Li5AlSe4 has a wider band gap (3.65 eV) than Na4MgSi2Se6 (2.85 eV).

The band gap in Pb2Ge(SeO3)4 amounts to 4.1 eV.

The band gap in CuCd2InSe4 amounts to 1.05 eV.

With a band gap of approximately 1.1 eV, molybdenum(IV) selenide is a semiconductor.

Take the band gap of antimony selenoiodide to be 1.7 eV.